Measured properties

compound	value (experimental) [deg C]
ZnAg (Pm-3m): Chemical order-disorder temperature (CsCl-type B2 order to disordered bcc) of Au-free equiatomic AgZn (x = 0), the reference for the 296 deg C found with 4% of the Ag atoms replaced by Au	233